What is the band gap of ScV0.5P0.5O4? It is about 3.46 eV.

For LuVO4, Eg = 3.8 eV.

CsIO2F2 exhibits a band gap of 4.5 eV.

The band gap of BiSnSbO6 is 2.83 eV.